The conduction band of LuPO₄ lies 8.27 eV above its valence band.

ThSO ($E_g$ = 2.22 eV) is a semiconductor.

K₃Li₂Nb₅O₁₅ has a 3.2 eV bandgap.

Tm₂O₃ is characterized by a bandgap of about 5.4 eV.